Table 1. Forbidden gap of some solids
Material	Eg (eV)
Cu2SrSiS4	3.04
Li2CdGeS4	3.15
La4Ge3S6O6	3.67
GeS0.39Se0.61	1.33
NaCu5S3	0.49
Sb2S3	1.7
Zr0.2Ti0.8S3	1.19
Y6Si2.5S14	2.4
MgDy2S4	2.38
HfS1.2Se0.8	1.66